Table 6. Energy gap of some solids
Material	Eg (eV)
Ca₂CuO₃	1.7
CuIn₅S₈	1.3
Cu₂Ga₄Te₇	1.04
CuBiS₂	1.65
Cu₃Sn	0
CuIn₅Se₈	1.32
YbPdCu₄	0
Cu₂HgGeS₄	1.6
Cu₂Se	1.2
CuGa0.3Al0.7O2	2.1